Measured properties

[experimental] VO2 (P42/mnm): Slope of the metal-insulator (rutile to monoclinic) transition temperature of VO2 with Nb content on the V site, from a linear fit to resistivity data; negative means Nb lowers the transition and stabilises the rutile phase: value = -9.4 K per at.% Nb